Values from experiment

By experiment, one obtains for EuH24C6S3N3O12 (P-1, 296 K) a unit cell of 9.6 Å³ per atom.

By experiment, one obtains for CuTe (Pmmn) a unit cell of a = 3.1 Å, b = 4.02 Å, c = 6.86 Å, 21.4 Å³ per atom.

Measurements on Ce8Ni18P11 (P-6m2) yield a unit cell of a = 18.21 Å, c = 3.89 Å, 15.1 Å³ per atom.

Measurements on MnH15N6Cl5 (P21/c, 293 K) yield a unit cell of 10.7 Å³ per atom.

By experiment, one obtains for Li2C2O4 (P21/c) a unit cell of b = 5.16 Å.

Measurements on PWO5 (Pnma) yield a unit cell of a = 11.19 Å, b = 5.23 Å, c = 6.56 Å.

By experiment, one obtains for MnAlCu2 (Fm-3m) a unit cell of a = 5.97 Å.

Measurements on Fe1.926P0.0443O3 (R-3c) yield a unit cell of a = 5.03 Å, c = 13.76 Å.

Measurements on SnSb2Te4 (R-3m, powder) yield a unit cell of a = 4.3 Å, c = 41.54 Å.

By experiment, one obtains for Zn3B2O6 (Cc) a unit cell of 11.2 Å³ per atom.

Measurements on Na2PdN4O12 (P21/c) yield a unit cell of 13.1 Å³ per atom.

Measurements on PuP2H6CO8 (P21/c, 100 K) yield a unit cell of 9.9 Å³ per atom.

Measurements on La2NiO4 (Cmce) yield a unit cell of a = 5.43 Å, b = 12.49 Å, c = 5.53 Å, 13.4 Å³ per atom.

By experiment, one obtains for In6Ge2PtO9 (Fm-3m, 293 K) a unit cell of a = 10.06 Å, 14.1 Å³ per atom.

Measurements on CrC (Fm-3m, film) yield a unit cell of a = 4.03 Å.

Measurements on Ag5Sn0.9 (P63/mmc) yield a unit cell of a = 2.95 Å, c = 4.79 Å.